| Compound | Band gap (eV) |
|---|---|
| SrPt₂As₂ | 0 |
| Ag₂SrSiS₄ | 2.08 |
| Sr₂CaTeO₆ | 3.75 |
| distrontium titanate | 3.52 |
| strontium chloride (SrCl₂) | 7.5 |
| Sr0.93La0.07TiO3 | 3.15 |
| SrGeOSe₂ | 3.16 |
| SrZnGeS₄ | 3.63 |
| Ta₃Pd₃Te₁₄ | 0 |
| K₃Ta₂S₁₁ | 2.21 |